The gap of UGe3 is 0 eV, as it is metallic. Another example is SrGe2O3S2, with a gap of 3.73 eV. Pb0.97Ge0.03Se (E_g = 0.25 eV) is a narrow-gap material. GeRh has a gap of 0 eV. It is a metal. GeP exhibits a gap of approximately 0.9 eV. E_g(AgInGeSe4) = 1.58 eV.